The valence and conduction bands of SrTb2S4 are separated by about 2.88 eV.

Sr0.95La0.05TiO3 is characterized by a bandgap of 3.02 eV.

Strontium niobium oxynitride (SrNbO2N) possesses a bandgap of around 1.8 eV.

Consider strontium monoxide, which has a bandgap of 5.8 eV.

The conduction band of Cu2SrSiS4 lies around 3.04 eV above its valence band.

SrCuO2 exhibits a bandgap of approximately 1.42 eV.